K2EuSiSe5 is a semiconductor with a forbidden gap of about 2.0 eV.

CeIr2Si2 is a metallic conductor, and has no forbidden gap.

The forbidden gap of Co4Sc5Si10 is 0 eV, as it is metallic.

Li2SrSiS4's forbidden gap is 3.94 eV.

For Cu1.95Zn1.00Ge0.37Si0.64Se4, Eg = 1.78 eV.

Si3(BiO3)4 possesses a forbidden gap of around 4.35 eV.

YbCu2Si2 is a metal, with no forbidden gap.

CeFe9Si4 is a metal (Eg = 0 eV).

Li2ZnSiS4 has a 3.9 eV forbidden gap.

NpNiSi2 is a metal (Eg = 0 eV).